Some typical values of the band gap are 0 eV for ZnAg, 3.64 eV for Zn0.59Be0.41Se, 0 eV for ZrZn₂, 2.43 eV for Zn₅CdSe₆, 1.9 eV for ZnFe₂O₄ and 1.35 eV for ZnSc₂Se₄.